Table 5. Band gap of some solids
Material	$E_g$ (eV)
NbPtGe	0
BaZnGeSe4	2.46
CsSn0.66Ge0.34Br3	1.9
Ga4Pb4GeS12	2.35
Mg2Ge0.8Si0.2	0.71
Pb2Ge(SeO3)4	4.1